The valence and conduction bands of BaSi2 are separated by around 1.3 eV.

Mo5Si3 is a metallic conductor, and has no band gap.

Lu2SiO5 possesses a band gap of approximately 6.6 eV.

Ba1.9Eu0.1MgSi2O7 is an insulator with a band gap of around 6.89 eV.